Experimental results

Experiment gives Ge2Sb2Te5 (P-3m1, film, subtracted, 295 K) a thermal conductivity of 0.47 W/(m K).
Experiment gives SmPO4 (P21/c, polycrystal, 298 K) a thermal conductivity of 2.87 W/(m K).
Experiment gives RbCaF3 (Pm-3m, 300 K) a thermal conductivity of 3.2 W/(m K).
Experiment gives Tl3SbS3 (R3m, 300 K) a thermal conductivity of 0.42 W/(m K).
Experiment gives Pb0.6Sn0.4Te0.9Se0.1 (Fm-3m, subtracted, 295 K) a thermal conductivity of 0.52 W/(m K).
Experiment gives MnPS3 (C2/m, in the basal plane, 300 K) a thermal conductivity of 6.3 W/(m K).
Experiments find that BaWO4 (I41/a, in the basal plane, at 323 K, by the laser flash method, on a single crystal) has a thermal conductivity of 2.32 W/(m K).
Experiment gives Dy3NbO7 (Fm-3m, 295 K) a thermal conductivity of 1.1 W/(m K).